## BN (P63/mmc, hexagonal layered, 300 K): E2g intralayer mode, below 13 GPa
Measured results
value: 4.3 cm-1/GPa

## GeO2 (P3221, powder): Pressure slope of the frequency of the 857 cm-1 E(TO) Raman mode of quartz-type GeO2 (negative = softens under compression)
Measured results
value: -0.7 cm-1/GPa

## MgTiO3 (R-3, powder): Pressure slope of the Ag Raman mode at 352 cm-1 (O-Ti-O bend); the frequency rises on compression, linear fit to 31 GPa at room temperature
Measured results
value: 2.513 cm-1/GPa

## InN (P63mc, film, 295 K): Slope of the E1(TO) zone-centre phonon frequency (477.8 cm-1 at zero pressure) with hydrostatic pressure, linear fit below 8 GPa (positive: stiffens on compression)
Measured results
value: 4.92 cm-1/GPa

## Sb2S3 (Pnma, powder, 300 K): Slope of the 300.1 cm-1 Sb-S stretching Raman mode's frequency under hydrostatic pressure (not uniaxial stress) up to 5 GPa; negative means softening on compression
Measured results
value: -1.1 cm-1/GPa

## CdAl2S4 (I-4, 295 K): Linear pressure coefficient dω/dP at zero pressure (quadratic fit) of the A Raman mode at 373 cm-1; positive means it stiffens under hydrostatic compression
Measured results
value: 2.9 cm-1/GPa

## C2H6O6 (P21/c, powder): Pressure slope dν/dP of the infrared coupled carboxyl CO2 and water deformation mode at 725 cm-1 in α-oxalic acid dihydrate, from ambient pressure to 2 GPa (phase I); positive means stiffening under compression
Measured results
value: 6.05 cm-1/GPa

## Cd(GaS2)2 (I-4, 295 K): Slope with hydrostatic pressure of the B(TO) Raman mode at 324 cm-1; positive means stiffening on compression
Measured results
value: 2.8 cm-1/GPa

## SiO2 (C2/c): Rise in wavenumber of coesite's strongest Raman mode (521 cm-1) per GPa of pressure in a diamond-anvil cell, not biaxial strain; positive means the mode stiffens on compression (uncertainty 0.1)
Measured results
value: 2.9 cm-1/GPa

## C10H8 (P21/c, 295 K): Pressure coefficient dν/dP of the Raman band at 3004 cm-1 (ambient) in the C-H stretching region; positive = stiffens under hydrostatic pressure
Measured results
value: 5 cm-1/GPa

## CdAl2S4 (I-4): Linear pressure coefficient dω/dP at zero pressure (quadratic fit) of the E Raman mode at 184 cm-1; positive means it stiffens under hydrostatic compression
Measured results
value: 1.72 cm-1/GPa

## HgCr2S4 (Fd-3m, 295 K): pressure coefficient of the highest infrared-active TO phonon
Measured results
value: 5.25 cm-1/GPa

## Sb (R-3m, A7 (Sb-I), 300 K): A1g, linear coefficient at zero pressure
Measured results
value: -1.8 cm-1/GPa

## ZnGa2Se4 (I-42m, defect stannite, 300 K): B1 symmetry, second mode, linear coefficient
Measured results
value: 2.76 cm-1/GPa

## BaMoO4 (I41/a, powder): Pressure slope dω/dP of the Eg (ν3) MoO4 stretching Raman mode at 792 cm-1 in scheelite BaMoO4, under hydrostatic pressure up to about 5.8 GPa (positive: stiffens on compression)
Measured results
value: 4.25 cm-1/GPa

## Al2O3 (R-3c, powder): Pressure slope dω/dP of the Eg Raman mode at 576 cm-1; positive means the frequency rises with pressure
Measured results
value: 2.76 cm-1/GPa

## Ga2S3 (Cc, powder): Zero-pressure slope with hydrostatic pressure of the A''(1) Raman mode at 82 cm-1 (linear term of a quadratic fit; negative means it softens on compression)
Measured results
value: -0.1 cm-1/GPa

## CdAl2S4 (I-4, 295 K): Linear pressure coefficient dω/dP at zero pressure (quadratic fit) of the strongest Raman line, the A mode at 214.0 cm-1; positive means it stiffens under hydrostatic compression
Measured results
value: 6.7 cm-1/GPa

## Y2O3 (C2/m, nanostructure, 295 K): Linear pressure coefficient dω/dP of the Raman mode of monoclinic B-type Y2O3 at 150.3 cm-1 (zero pressure; tentatively Bg(3)); positive means the mode stiffens under hydrostatic compression
Measured results
value: 1.01 cm-1/GPa

## InN (P63mc, film, 295 K): Slope of the A1(LO) phonon frequency (588.1 cm-1 at zero pressure) with hydrostatic pressure, linear fit below 8 GPa (positive: stiffens on compression)
Measured results
value: 5.07 cm-1/GPa

## InN (P63mc, film, 295 K): Slope of the E2(high) zone-centre phonon frequency (492.7 cm-1 at zero pressure) with hydrostatic pressure, linear fit below 8 GPa (positive: stiffens on compression)
Measured results
value: 5.07 cm-1/GPa

## C4H10N2O4 (P212121): Rise in wavenumber per GPa of hydrostatic pressure of the 2958 cm-1 symmetric CH2 stretching Raman mode of L-asparagine monohydrate (one linear fit from ambient pressure to 9.9 GPa, across several reported transitions; positive = stiffening)
Measured results
value: 8.1 cm-1/GPa

## YMnO3 (P63cm, powder, hexagonal, 298 K): E1 mode near 310 cm-1
Measured results
value: 2.74 cm-1/GPa

## Al2O3 (R-3c): Pressure slope of the Eg Raman mode at 378.7 cm-1 in sapphire, up to 1 GPa; positive means the frequency rises under hydrostatic compression
Measured results
value: 1.37 cm-1/GPa